Another example is EuZn2Sb2, with a band gap of 0.45 eV.

ZnBaOS is a wide-gap material whose band gap is 3.9 eV.

Zinc disulfide (Eg = 2.7 eV) is a semiconductor.

Take the band gap of Mg0.27Zn0.73O to be 3.92 eV.